Cs3Sb1.7Bi0.3Cl9 (P321, diffuse reflectance) by measurement -> band gap 2.85 eV
Li2In2GeS6 (Cc, powder) by measurement -> band gap 3.45 eV
In0.14Ga0.86Sb (F-43m, diffuse reflectance) by measurement -> band gap 0.59 eV
CaMoO4 (I41/a, powder, optical band gap) by measurement -> band gap 3.87 eV
GaP (F-43m, film, zincblende, optical transmission) by measurement -> band gap 2.24 eV
ZnS (P63mc, nanostructure, UV-vis reflectance) by measurement -> band gap 3.67 eV
Zn0.949Y0.051O (P63mc, film, optical absorption edge) by measurement -> band gap 3.25 eV
InAs0.35Sb0.65 (F-43m, zinc blende, FTIR transmission, 300 K) by measurement -> band gap 0.11 eV